Measured properties

| compound | linear thermal expansion coefficient [10⁻⁶/K], lab-measured |
|---|---|
| SmBe13 (Fm-3c, powder, NaZn13-type cubic, 300 K) | 7.1 |